Another example is AgAlSnSe₄, with a band gap of 1.85 eV.

CdAg₂(PS₃)₂ is known to have a band gap of 2.49 eV.